Ga1.04In0.96P2 has a 1.9 eV band gap.

It takes 1.9 eV to lift an electron across the band gap of Ga0.51In0.49P.

It takes about 1.7 eV to lift an electron across the band gap of Ga2.25As0.75Se2.25.

AuGa2 is a metallic conductor, and has no band gap.

The band gap of Ga2Se0.6Te2.4 is approximately 1.2 eV.

Consider silver thiogallate, which has a band gap of around 2.7 eV.